Laboratory data

Measurements on HfNiP (Pnma) yield a unit cell of a = 6.24 Å, b = 3.716 Å, c = 7.135 Å. By experiment, one obtains for MnCoSi (Pnma) a unit cell of a = 5.857 Å, b = 3.688 Å, c = 6.856 Å, 12.34 Å³ per atom. By experiment, one obtains for KReO4 (I41/a, powder) a unit cell of a = 5.674 Å, c = 12.696 Å. Measurements on Cu2SO5 (C2/m) yield a unit cell of a = 9.37 Å, b = 6.319 Å, c = 7.639 Å. Measurements on PdGa5 (I4/mcm, powder) yield a unit cell of a = 6.435 Å, c = 9.987 Å. By experiment, one obtains for KLuS2 (R-3m) a unit cell of a = 3.947 Å. Measurements on Fe6Sn2C23O23 (P-1) yield a unit cell of 16.02 Å³ per atom. Measurements on Y2FeCoO6 (Pnma, 295 K) yield a unit cell of a = 5.509 Å, b = 7.481 Å, c = 5.213 Å. Measurements on Be3As2H4O10 (C2/c, 120 K) yield a unit cell of 9.80 Å³ per atom. By experiment, one obtains for ZnH4C4(NCl)2 (Cmmm, 295 K) a unit cell of a = 7.127 Å, b = 12.057 Å, c = 3.564 Å. Measurements on Pr3InN (Pm-3m) yield a unit cell of a = 5.01 Å, 25.14 Å³ per atom. Measurements on FeH12C2N2Cl4 (Pccn, 200 K) yield a unit cell of a = 7.18 Å, b = 7.18 Å, c = 19.09 Å, 11.72 Å³ per atom. Measurements on CdAs2N12S18O6F12 (P-1) yield a unit cell of 18.05 Å³ per atom. Measurements on Na3ScSi2O7 (Pnma) yield a unit cell of a = 9.347 Å, b = 13.089 Å, c = 5.354 Å, 12.60 Å³ per atom. Measurements on KScAs2H2O8 (C2/c, 293 K) yield a unit cell of 13.69 Å³ per atom. Measurements on Cr0.54Al0.46N (Fm-3m, film) yield a unit cell of a = 4.118 Å. By experiment, one obtains for Ho0.5Dy0.5B2 (P6/mmm) a unit cell of a = 3.285 Å, c = 3.832 Å. By experiment, one obtains for CeFeGe3 (I4mm, 300 K) a unit cell of c = 9.954 Å. By experiment, one obtains for LiCo0.99In0.01O2 (R-3m) a unit cell of a = 2.817 Å, c = 14.057 Å. By experiment, one obtains for TiNi2Sn (Fm-3m, powder, full-Heusler cubic) a unit cell of a = 6.095 Å. By experiment, one obtains for Ca3Si2As4 (P21/c) a unit cell of 23.92 Å³ per atom. Measurements on Pd (Fm-3m) yield a unit cell of a = 3.891 Å. Measurements on NaFe0.977Co0.023As (P4/nmm, 298 K) yield a unit cell of a = 3.953 Å, c = 7.044 Å. Measurements on Ba2NdSbO6 (Fm-3m) yield a unit cell of a = 8.544 Å, 15.59 Å³ per atom.